For Cd4SiS6, the band gap is around 2.75 eV. For Cd4P2Cl3, the band gap is 2.21 eV. How wide is the band gap in copper cadmium tin sulfide (Cu2CdSnS4)? It's 1.38 eV. Cadmium gallium oxide (CdGa2O4) has a band gap of around 3.5 eV.